BaTi4O9's band gap is 3.7 eV. Bi0.5Na0.5TiO3 is known to have a band gap of around 3.3 eV. Ti0.875V0.125O2 is known to have a band gap of approximately 2.59 eV. Take the band gap of Ti0.99Sn0.01O2 to be 3.32 eV. K2La2Ti3O10 is a wide-gap material with a band gap of approximately 3.6 eV. It takes 2.19 eV to lift an electron across the band gap of Rb2TiCu2S4. TiOF2 is known to have a band gap of around 2.97 eV. With a band gap of approximately 2.04 eV, K2TiCu2S4 is a semiconductor. The conduction band of Sr0.97La0.03TiO3 lies around 3.12 eV above its valence band. For Ti2GeC, the band gap is zero.